Measured properties

FeTe (P63/mmc, powder, 80 K): Lattice constant c of the tetragonal PbO-type (P4/nmm) form of FeTe, composition Fe1.076Te, at 80 K (the value itself, not a difference from the NiAs-type form) | lab-measured | value 6.2515 A
Bi2TeSe2 (R-3m, powder): lattice constant c (hexagonal axes) of the R-3m phase compressed to 5.5 GPa (29.1356 A at 0.4 GPa) | lab-measured | value 27.901 A
BaTiO3 (Pm-3m, 300 K): Zr-O nearest-neighbour bond length (±0.01 Å) in cubic BaTi1-xZrxO3 with 35% of the Ti replaced by Zr; the same at 25% and 30% Zr, and close to the 2.11 Å of BaZrO3 | lab-measured | value 2.1 A
InN (P63mc, film): Distance from a Ga atom to its second-neighbour In atoms (uncertainty 0.03 A) in wurtzite InN with 22.2% of the In replaced by Ga; shorter than the In-In distance of 3.52 A measured in pure InN | lab-measured | value 3.42 A
LaOF (R-3m, powder): Nearest F-F distance in tetragonal P4/nmm LaOF at room temperature, longer than the 2.768 A refined for rhombohedral R-3m LaOF in the same work | lab-measured | value 2.8883 A
ReO3 (Pm-3m, powder): Approximate lattice constant a of the hexagonal P6322 polymorph of ReO3, made from cubic Pm-3m ReO3 at high pressure and temperature, at room temperature and ambient pressure | lab-measured | value 4.85 A
Cu (Fm-3m, film): Change in the (111) interplanar spacing of Cu on dissolving 4.86 at.% Ag, alloy minus pure electrodeposited Cu (2.0827 A); positive means expansion | lab-measured | value 0.0112 A
UAsS (P4/nmm, (001) face, 4.2 K): In-plane period (±0.05 Å) of the square atomic lattice on the cleaved (001) surface of UAsS assigned to U termination, the termination most often seen. It is the period itself, not a change, and equals the bulk in-plane U-U distance (3.877 Å) within error | lab-measured | value 3.85 A